Some typical values of the energy gap are 1.32 eV for Dy4O4Se3, 4.93 eV for dysprosium niobate (DyNbO4), 0 eV for DyMo6S8, 3.72 eV for dysprosium orthovanadate, 0.1 eV for ErNi0.96Sb, 2.58 eV for erbium sesquisulfide, 3.54 eV for SrEr2S4, 1.94 eV for Er2Ti2S2O5, 2.12 eV for CsZnErTe3 and 0.28 eV for ErPdSb.